Values from experiment

Experiment gives Bi2O3 (P-421c, from a Tauc plot for an indirect gap, at an unstated temperature, by diffuse reflectance, on a powder) an optical gap of 2.3 eV.
Experiment gives Cd1.45In1.1Sn0.45O4 (Fd-3m, film, optical absorption edge) an optical gap of 3.7 eV.
Experiment gives BaAl2B2O7 (R32) an optical gap of 6.2 eV.
Experiment gives K2Sn(AsS3)2 (P-3, at an unstated temperature, by diffuse reflectance, on a powder) an optical gap of 1.9 eV.
Experiments find that Ba2CaWO6 (I4/m, at room temperature, from the onset of optical absorption) has an optical gap of 3.6 eV.
Experiment gives In1.985Hf0.015O3 (Ia-3, film, optical transmission) an optical gap of 3.9 eV.
Experiment gives Zn0.96Al0.04O (P63mc, doped, wurtzite, optical absorption, 300 K) an optical gap of 3.5 eV.
Experiment gives CdO (Fm-3m, film, optical absorption) an optical gap of 2.6 eV.
Experiment gives C16H24Br2Cl2CuN2 (C2, ligand-to-metal charge-transfer edge) an optical gap of 2.1 eV.
Experiment gives P (P2/c, few layer, 2 layers, violet phosphorus, bilayer, micro optical absorption (reflectance)) an optical gap of 2.2 eV.
Experiment gives Cs2PtCl6 (Fm-3m, powder) an optical gap of 2.2 eV.